Na6CdS4
Band gap: 2.92 eV

sodium fluoride (NaF)
Band gap: 11.5 eV

Na6Pb3(PS4)4
Band gap: 2.7 eV

Na2Ca2(CO3)3
Band gap: 6.05 eV